KAg3Se2 has a 1.0 eV bandgap. KCeSe4 exhibits a bandgap of approximately 1.59 eV. K2Ti4O9 is a wide-gap material. Its bandgap is 3.54 eV. $E_g$(K2Ce(PO4)2) = 2.46 eV.